Ga2HgS4 (I-4): Hydrostatic pressure coefficient dEg/dP of the direct band gap of HgGa2S4, linear fit below 3 GPa (positive: the gap widens under compression); second of two runs, uncertainty ±4 meV/GPa | experimental | value 42 meV/GPa
KNiF3 (Pm-3m): Pressure coefficient of the Ni2+ crystal-field splitting 10Dq (the lowest spin-allowed d-d absorption, 0.908 eV at ambient pressure; not the charge-transfer band gap). Measured under high pressure, not biaxial strain; positive means the energy rises on compression | experimental | value 24 meV/GPa
Cd(GaS2)2 (I-4): Pressure coefficient dEg/dP of the direct band gap under hydrostatic pressure, linear fit below 3 GPa (positive: the gap widens on compression) | experimental | value 81 meV/GPa
BN (P63/mmc, hexagonal layered (h-BN)): indirect excitonic transition, linear shift from 0 to 2.5 GPa | experimental | value -36 meV/GPa
ZnO (P63mc, wurtzite): A gap (Gamma7c - Gamma7v+), hydrostatic pressure | experimental | value 24.7 meV/GPa
MoWS4 (P-6m2, nanostructure, 1 layer): Rate at which the direct optical gap (photoluminescence peak, about 1.90 eV at ambient pressure) of monolayer Mo0.5W0.5S2 rises with hydrostatic pressure, in the linear region below about 6 GPa; positive means the gap widens | experimental | value 36 meV/GPa
NiWO4 (P2/c, powder, monoclinic wolframite): dEgap/dP, indirect optical gap, linear fit to 20 GPa | experimental | value -13 meV/GPa
GaN (P63mc): Linear pressure coefficient dEg/dp of the band gap of wurtzite GaN under hydrostatic pressure, from photoluminescence; positive means the gap widens on compression | experimental | value 41.4 meV/GPa
Ga2HgSe4 (I-4): Pressure coefficient dEg/dP of the direct band gap of defect-chalcopyrite HgGa2Se4 under hydrostatic compression (not biaxial strain), linear fit below 3 GPa, uncertainty 3 meV/GPa; positive means the gap widens on compression (data of Manjón et al. 2010) | experimental | value 31 meV/GPa
LuVO4 (I41/a): Pressure coefficient dEg/dP of the direct band gap of scheelite-type LuVO4, linear from about 8 to 15 GPa (negative: the gap narrows under compression) | experimental | value -19.7 meV/GPa
NiO (Fm-3m, 296 K): Pressure slope dEg/dP of the NiO gap, taken as the ultraviolet reflectivity peak near 4 eV, from about 55 GPa up to the metallic transition near 240 GPa (negative: the gap narrows on compression). Below about 55 GPa the gap is almost constant | experimental | value -5 meV/GPa
Bi2Te3 (R-3m): Slope of the indirect optical band gap of bulk Bi2Te3 with nominally hydrostatic pressure (not biaxial strain), from ambient pressure to 5.5 GPa; negative means the gap narrows under compression. Uncertainty 0.6 meV/GPa; not corrected for the Burstein-Moss shift | experimental | value -6.4 meV/GPa